Reported measurements

| composition | value [1e-4], measured |
|---|---|
| CdPd (P4/mmm, 1073 K): Intrinsic disorder parameter alpha of stoichiometric L1_0 PdCd at 1073 K (the equilibrium fraction of thermally formed antisite atoms in Chang's model; smaller means costlier antisites), fitted to measured Cd vapour pressures | 7 |